Gd₂InSbO₇ has a 2.9 eV forbidden gap. With a forbidden gap of around 2.24 eV, Ba₂GdInSe₅ is a semiconductor. Ca₂GdSbO₆ is known to have a forbidden gap of around 4.7 eV. For Gd₂Ti₂S₂O₅, the forbidden gap is 1.88 eV.